Reported measurements

[lab-measured] CuB2S4O16 (P-1): unit cell = 12.3 Å³ per atom
[lab-measured] C5H18B9N (P-1, 160 K): unit cell = 9.1 Å³ per atom
[lab-measured] Nd2Mn3Sb4S12 (C2/m, 293 K): unit cell = 22.3 Å³ per atom
[lab-measured] C25H23NO (C2, 150 K): unit cell = 9.5 Å³ per atom
[lab-measured] CsMn1.18Ag0.64Te2 (I4/mmm): unit cell = a = 4.52 Å, c = 15.48 Å
[lab-measured] BaTi0.9Fe0.1O3 (P63/mmc, 6-layer polytype): unit cell = a = 5.72 Å, c = 14 Å
[lab-measured] HoOCl (P4/nmm, powder): unit cell = a = 3.89 Å, c = 6.6 Å
[lab-measured] CaCo2P2 (I4/mmm): unit cell = a = 3.86 Å, c = 9.59 Å
[lab-measured] Ba2V2ZnO8 (P21/c): unit cell = 15.1 Å³ per atom
[lab-measured] Zn2AsHO5 (Pnnm): unit cell = a = 8.31 Å, b = 8.52 Å, c = 6.04 Å, 11.9 Å³ per atom
[lab-measured] KC (I41/acd): unit cell = a = 7.57 Å, c = 14.52 Å, 26.0 Å³ per atom
[lab-measured] Gd3Cu4Sn4 (Immm, powder): unit cell = a = 4.47 Å, b = 6.94 Å, c = 14.74 Å